PbBi2Te4 (E_g = 0.2 eV) is a narrow-gap material. With an energy gap of around 3.9 eV, KPb2C2O6F is a wide-gap material. What is the energy gap of Pb2Pd? It has none, as it is a metal. It takes around 1.05 eV to lift an electron across the energy gap of PbSnS3. Sr2PbO4 is a semiconductor with an energy gap of around 1.75 eV. Pb3.0SBr1.2I2.8 has an energy gap of 2.26 eV.